Elemental silver (Ag) is a metallic conductor, and has no bandgap. Another example is silver gallium telluride (AgGaTe2), with a bandgap of 1.32 eV. AgLaSiS4 (P21/c) is characterized by a bandgap of 3.33 eV. Another example is AgLu(MoO4)2, with a bandgap of 3.08 eV.